Experimental results

compound, source, static permittivity
"HoTiTaO6 (Pbcn, 90% dense)", measured, 23.1
"Ca4NdB3O10 (Cm, along b)", measured, 15.5
"Mn2P2O7 (C2/m, powder)", measured, 7.34
"Ba0.29Sr0.71TiO3 (Pm-3m, film, perovskite, 300 K)", measured, 780
"CaWO4 (I41/a, along c, 297.5 K)", measured, 9.5
"TiO2 (P42/mnm, along a, 300 K)", measured, 86
"Pb0.997Nd0.002Mo0.997W0.003O4 (I41/a, doped, scheelite)", measured, 30
"Li0.05Ti0.02Ni0.93O (Fm-3m, doped, cubic, 300 K)", measured, 10
NaClO3 (P213), measured, 5.6
"YbF3 (Pnma, along a, 295 K)", measured, 9.327
"Ca4YB3O10 (Cm, along c)", measured, 9.52
"BiI3 (R-3, along c)", measured, 8.6
"Hf0.5Zr0.5O2 (Pca21, film, 10 nm, ferroelectric orthorhombic)", measured, 40
Sr5Ta3NbO15 (P-3m1), measured, 33.2
"UO2 (Fm-3m, 295 K)", measured, 21.1
"CoNiO2 (Fm-3m, 298 K)", measured, 12.3
"Ca4PrB3O10 (Cm, along b)", measured, 15.3
"Sc0.3Al0.7N (P63mc, wurtzite, along c)", measured, 17.1
"Bi2TeO5 (Aem2, along c, 295 K)", measured, 36
"SiO2 (P3121, in the basal plane, 300 K)", measured, 4.521
"PbWO4 (I41/a, in the basal plane, 297.5 K)", measured, 23.6
"Al0.93In0.07N (P63mc, along c)", measured, 10.8
"ZnO (P63mc, wurtzite, in the basal plane)", measured, 7.77
Ge3(BiO3)4 (I-43d), measured, 16.4